{"formula": "Cu3Au (Pm-3m): Formation energy of one vacancy in Cu3Au, approximate (positive = energy cost); from electrical resistivity, which does not tell Cu-site from Au-site vacancies", "source": "experimental", "value [eV]": 1}
{"formula": "SiC (P63mc, film, 4H): activation energy for formation of EH6/7 centre", "source": "experimental", "value [eV]": 4}
{"formula": "GaN (P63mc, 2 K): Energy of the lowest spin-3/2 excited state (4T1) of dilute Fe3+ on the Ga site in GaN above its spin-5/2 ground state (6A1), from the zero-phonon luminescence line", "source": "experimental", "value [eV]": 1.299}
{"formula": "SiC (R3m, 15-layer polytype): Excitonic gap of hexagonal 6H-SiC (P63mc), against 2.9863 eV for rhombohedral 15R-SiC (R3m), both quoted from one 1981 study: going from 15R to 6H widens the gap by 0.037 eV. The value is the 6H gap itself, not the difference", "source": "experimental", "value [eV]": 3.023}
{"formula": "ZrO2 (Fm-3m, nanostructure): Energy barrier (+/- 0.02 eV) for isolated interstitial hydrogen, measured with its light analogue muonium, to pass from the neutral atom-like interstitial site to the lower-energy oxygen-bound configuration in yttria-stabilized zirconia; not a formation energy or a level in the gap", "source": "experimental", "value [eV]": 0.12}
{"formula": "ZnSnP2 (I-42d): Band gap of slowly cooled ZnSnP2 with Zn and Sn ordered in the chalcopyrite pattern; it falls to 1.25 eV as faster cooling disorders Zn and Sn towards sphalerite", "source": "experimental", "value [eV]": 1.64}
{"formula": "SiC (P63mc, 4-layer polytype): Depth below the conduction band edge (positive = inside the gap) of the deeper of the two levels of trace Ti in n-type 4H-SiC", "source": "experimental", "value [eV]": 0.17}
{"formula": "GaN (P63mc): Acceptor level (-/0) of isolated Be on a Ga site in GaN, second polaronic state (Be1): height above the valence band maximum at low temperature; dilute Be (up to 2e19 cm-3)", "source": "experimental", "value [eV]": 0.33}
{"formula": "AlGaAs2 (F-43m): Approximate thermal depth of the Sn deep donor (DX) level below the conduction band, as the Hall activation energy in Sn-doped Ga1-xAlxAs; a typical value for the alloy above x = 0.22, rising slowly with Al fraction, not specific to x = 0.5", "source": "experimental", "value [eV]": 0.1}
{"formula": "MoSe2 (P63/mmc, film, 1 layer, 77 K): Acceptor level of P substituting for Se in monolayer MoSe2: approximate height above the valence band maximum of a defect-free region of the same sheet (positive means inside the gap), at roughly 2 at.% P", "source": "experimental", "value [eV]": 0.3}
{"formula": "ZnSnP2 (I-42d): Photon energy of the room-temperature emission from the conduction band minimum to the acceptor level assigned to the Zn-on-Sn antisite; it lies below the band-to-band emission at 1.69 eV in the same spectrum", "source": "experimental", "value [eV]": 1.59}
{"formula": "Ga2O3 (R-3c, film, along c): Bowing parameter b of the lowest direct transition of corundum (AlxGa1-x)2O3 for light polarised along c, with E = (1-x)E(Ga2O3) + x E(Al2O3) - b x(1-x); positive means below the straight line. Films up to x = 0.59, with a literature value for Al2O3", "source": "experimental", "value [eV]": 1.61}
{"formula": "GaN (P63mc, 2 K): Height of the Fe3+/Fe2+ (0/-) acceptor level of dilute Fe on the Ga site above the valence-band maximum of GaN, from the onset of the charge-transfer absorption band (+/-0.005 eV)", "source": "experimental", "value [eV]": 2.863}
{"formula": "Fe3Si (Fm-3m): Effective formation enthalpy of a thermal vacancy in stoichiometric D03 Fe3Si in the ferromagnetic state (positive = energy cost; sublattice not specified)", "source": "experimental", "value [eV]": 0.77}
{"formula": "ZnO (P63mc, film): Band-anticrossing coupling constant (a magnitude) between the Se level and the ZnO valence band, which sets how the gap narrows as Se replaces O, fitted to the optical absorption of ZnO1-xSex films with x < 0.12", "source": "experimental", "value [eV]": 1.2}
{"formula": "SrTiO3 (Pm-3m, film): Binding energy of the occupied in-gap Ir3+ 5d level in SrTiO3 with 5% Ir on the Ti site (not the Sr site): photoemission peak position below the Fermi level (Au reference), positive meaning deeper; it is shallower than the Ir4+ level", "source": "experimental", "value [eV]": 1.74}
{"formula": "ScF3 (Pm-3m): Activation enthalpy of fluoride-ion conduction in undoped cubic ScF3 (± 0.05 eV; Arrhenius fit of σT, measured from 350 to 833 K), which the authors ascribe to anion Frenkel defects (F vacancies plus F interstitials). It is the overall barrier to transport, not split into formation and migration parts, so it is not the formation energy of a lone F vacancy", "source": "experimental", "value [eV]": 1.13}
{"formula": "SiC (F-43m, 4-layer polytype): Lowest indirect exciton gap of SiC in the hexagonal 4H polytype (P63mc, 50% hexagonality), up from 2.390 eV in zinc-blende 3C-SiC; the gap itself, not the difference", "source": "experimental", "value [eV]": 3.265}
{"formula": "MgO (Fm-3m): Photon energy of the luminescence band of the neutral oxygen vacancy (F centre, two trapped electrons) in MgO", "source": "experimental", "value [eV]": 2.4}
{"formula": "GaSb (F-43m): Activation energy (barrier, ±0.1 eV; not a formation energy) for the Sb vacancy in GaSb to anneal out above about 150 K, assigned to a neighbouring Ga atom hopping in to leave a Ga vacancy plus a Ga-on-Sb antisite", "source": "experimental", "value [eV]": 0.6}
{"formula": "CsI (Pm-3m, 9 K): Maximum (approximate) band gap of CsI under hydrostatic compression (not biaxial strain), reached at about 2 kbar at 9 K; the gap rises from 6.139 eV at 80 bar to this value and then falls with further pressure up to 6 kbar", "source": "experimental", "value [eV]": 6.145}
{"formula": "GaAs (F-43m): Depth below the conduction-band minimum of the electron trap E1 created by dilute vanadium doping of GaAs (positive means inside the gap)", "source": "experimental", "value [eV]": 0.14}
{"formula": "Ag (Fm-3m, film): Photon energy at which the real permittivity equals -2 in fcc Ag with 11.5 at.% Al, up from 3.49 eV in pure Ag (it first dips to 3.45 eV at 2 at.% Al)", "source": "experimental", "value [eV]": 3.76}
{"formula": "KBiS2 (R-3m, powder, 295 K): Band gap of KBiS2 with K and Bi ordered in alternate layers (beta phase, R-3m). Ordering widens the gap, from 1.23 eV in the cation-disordered rock-salt phase to this value", "source": "experimental", "value [eV]": 1.55}
{"formula": "InCuS2 (I-42d, film, 295 K): Energy of the near-band-edge photoluminescence peak of CuInS2 at room temperature, which stays about the same with 0, 2 and 4% of the In replaced by Sn (approximate peak position, not a shift)", "source": "experimental", "value [eV]": 1.4}
{"formula": "GaP (P63mc, 10 K): Fundamental (indirect) band gap of zinc blende GaP at 10 K, an absolute value. Wurtzite GaP has a pseudo-direct gap of 2.13 eV at 4 K, so the gap widens by about 0.21 eV on going from wurtzite to zinc blende", "source": "experimental", "value [eV]": 2.34}
{"formula": "SiO2 (P3121): Photon energy at which optical absorption starts in alpha-quartz with Ge impurity on Si sites (amount not stated), down from 8.5 eV in the pure crystal", "source": "experimental", "value [eV]": 7.4}
{"formula": "CsI (Pm-3m, film, 78 K): Hydrostatic (volume, not biaxial) deformation potential of the second exciton peak of CsI (derived from the Γ12 conduction band) at 78 K, from its linear shift with pressure; positive means the peak rises in energy on dilation and falls under compression", "source": "experimental", "value [eV]": 2.1}
{"formula": "WS2 (R3m, nanostructure, 1 layer): B exciton energy (not the lowest exciton) of monolayer WS2 with 0.4 at% V on W sites, up from 2.42 eV in the undoped monolayer", "source": "experimental", "value [eV]": 2.44}
{"formula": "GaCuS2 (I-42d, film): Photon energy of the higher of two sub-gap absorption bands that appear when Fe replaces Ga in CuGaS2 (CuGa1-xFexS2 films of several Fe contents; the band grows stronger with more Fe)", "source": "experimental", "value [eV]": 1.9}
{"formula": "GaCuSe2 (I-42d, film, 77 K): Bowing coefficient c of the lowest (A) exciton energy of CuAl(x)Ga(1-x)Se2 epilayers on GaAs at 77 K, in E = 2.713x + 1.698(1-x) + c x(1-x) eV; the gap rises as Al replaces Ga, and negative c means it lies below the straight line between the end members", "source": "experimental", "value [eV]": -0.26}
{"formula": "PbF2 (Pnma): Formation energy of one anion Frenkel pair (an F vacancy plus an F interstitial, vacancy site not resolved) in orthorhombic alpha-PbF2, from ionic conductivity; positive means that forming the pair costs energy", "source": "experimental", "value [eV]": 1.12}